Laboratory data

Cr2CoO4 (Fd-3m, powder): Ferrimagnetic ordering (Curie) temperature of CoCr2O4 with 75% of the Co replaced by Mn, down from 97.9 K undoped by measurement -> value 58.8 K
In2FeS4 (Fd-3m, powder): Curie-Weiss temperature of FeIn2S4 from a fit over 100-350 K; negative means net antiferromagnetic exchange between Fe spins by measurement -> value -112.8 K
CoB (Pnma): Ferromagnetic Curie temperature of CoB with 25% of the Co replaced by Mn by measurement -> value 236 K
GeTe (R3m): Ferroelectric ordering temperature (rhombohedral R3m to cubic Fm-3m on heating) of GeTe with 2% of the Ge replaced by Ga, lowered from around 700 K for undoped GeTe by measurement -> value 630 K
Ni (Fm-3m, film, 20 nm): Ferromagnetic Curie temperature of fcc Ni with 30% of the Ni atoms replaced by Cu (20 nm film) by measurement -> value 266 K
FePSe3 (R-3): Néel temperature of bulk FePSe3 (zigzag antiferromagnetic order), the reference for the monolayer's 98 K by measurement -> value 110 K
Nb3Ge (Pm-3n, film): Superconducting transition temperature of A15 Nb3Ge with 25% of the Ge replaced by Ga (Nb3Ge0.75Ga0.25): the highest reached in vapour-deposited films, where it depends strongly on growth conditions and rises as the lattice parameter falls by measurement -> value 18 K
FePSe3 (R-3, nanostructure, 1 layer): Néel temperature of monolayer FePSe3 (antiferromagnetic; zigzag order assigned by likeness to the bulk), lower than the bulk's 110 K by measurement -> value 98 K
Eu(AlGa)2 (I4/mmm): Néel temperature (antiferromagnetic order of Eu) of ordered EuGa2Al2, with Al filling the 4d site: the reference for crystals with Ga on Al sites by measurement -> value 19 K
MgB2 (P6/mmm): Superconducting transition temperature of MgB2 with 1.5% of the Mg replaced by Fe (38.8 K undoped) by measurement -> value 34.9 K
MnSe2 (Pa-3, powder): Néel temperature of pyrite-type MnSe2: first-order transition from the paramagnet to commensurate square-wave antiferromagnetic order (k = [1/3 0 1], magnetic cell tripled along one cube axis) by measurement -> value 49 K
Ti2CuS4 (Fd-3m): Ferromagnetic Curie temperature of spinel CuCr1.16Ti0.84S4 (58% of the Ti in CuTi2S4 replaced by Cr), which becomes a re-entrant spin glass at lower temperature by measurement -> value 55 K
SbSI (Pnma): Ferroelectric ordering (Curie) temperature of SbSBrxI1-x at x = 0, the Br-free crystal; replacing I by Br lowers it, to 22.8 K at x = 1 by measurement -> value 298 K
MnSi (P213): Helimagnetic ordering temperature of near-stoichiometric MnSi, the reference for antisite-bearing crystals, grown from a Mn(1+x)Si feed with nominal x = 0.01 (evaporation puts stoichiometry near x = 0.015; Mn vacancies 3.5e-5) by measurement -> value 28.9 K
SiNi (Pnma, polycrystal): Melting temperature of NiSi at a pressure of 11.5 ± 1.7 GPa, near the high-pressure end of the MnP-type liquidus, pressure read after heating (±49 K; the source takes 1275 K at ambient pressure) by measurement -> value 1573 K
Cr2CdO4 (Fd-3m): Curie-Weiss temperature of cubic, paramagnetic CdCr2O4 in the convention chi = C/(T + theta), where a positive value means antiferromagnetic Cr-Cr coupling by measurement -> value 70 K